For PuPt₂, the band gap is zero. PuB₂C is a metallic conductor, and has no band gap. The band gap of PuAl₂ is 0 eV, as it is metallic. Plutonium sesquicarbide has a band gap of 0 eV. It is a metal. Consider Pu₃S₄, which has a band gap of about 0.5 eV. PuRh₂ is a metal ($E_g$ = 0 eV).